Some typical values of the forbidden gap are 0 eV for RhV₃, 1.7 eV for AgRhO₂, 0.7 eV for RhTeCl, 0 eV for Rh₂Sr, 0 eV for ThRh₃, 0 eV for Mo0.8Rh0.2, 0 eV for Hf₂Rh, 0 eV for RhSi₃Th, 0 eV for UAlRh and 0 eV for Rh₃Bi₁₄.